Rb3Ta2AsS11 is characterized by a bandgap of 2.21 eV.

It takes about 3.51 eV to lift an electron across the bandgap of RbPb2Br5.

With a bandgap of 3.1 eV, rubidium metavanadate (RbVO3) is a wide-gap material.

The bandgap in Rb2Au2I6 amounts to 1.11 eV.